BaY2NiO5 possesses a gap of about 2.3 eV. Y is a metal ($E_g$ = 0 eV). For Rh2Y3, the gap is zero. Pt2Y is a metallic conductor, and has no gap. YCo3B2 is a metal, with no gap. YFeO3 is known to have a gap of approximately 2.6 eV.